The valence and conduction bands of SiB3 are separated by around 2.0 eV. Ta5Si3 is metallic, so its bandgap is 0 eV. BaSiN2's bandgap is around 4.1 eV. HfSiS is a metal ($E_g$ = 0 eV). Ca2Si5N8 possesses a bandgap of 4.96 eV. Ce3I(SiS4)2 is characterized by a bandgap of 2.92 eV. What is the bandgap of Co3Si? It has none, as it is a metal. LiLaSiS4 is a wide-gap material with a bandgap of 3.71 eV. LaPdSi3 is a metallic conductor, and has no bandgap. CoNb4Si is metallic, so its bandgap is 0 eV.